The conduction band of Na3C3N3O3 lies 5.06 eV above its valence band.

La3Ni2B2N3 has a bandgap of 0 eV. It is a metal.

SrTiN2 is a semiconductor with a bandgap of 1.63 eV.

SrSiN2 (E_g = 4.2 eV) is a wide-gap material.

CASN (CaAlSiN3) has a bandgap of about 4.91 eV.

Take the bandgap of silicon nitride to be 5.05 eV.

CH6BF4N3 possesses a bandgap of approximately 6.42 eV.

Calcium niobium oxynitride (CaNbO2N) is a semiconductor with a bandgap of 2.0 eV.

NbN0.8 is a metal, with no bandgap.

Take the bandgap of LaN5Si3 to be 4.5 eV.